| Material | Forbidden gap (eV) |
|---|---|
| TaAgSe2O7 | 3.55 |
| barium nickel tungstate (Ba2NiWO6) | 3.2 |